Rubidium iodide is an insulator. Its band gap is 6.1 eV.

Another example is rubidium hexabromotellurate(IV) (Rb₂TeBr₆), with a band gap of 2.19 eV.